Nb₃Rh
Forbidden gap: 0 eV

TiRh
Forbidden gap: 0 eV